The band gap is 1.75 eV for CuBi2O4, 4.05 eV for Bi7O5F11, 0 eV for Y2O2Bi and 1.82 eV for Bi4O7.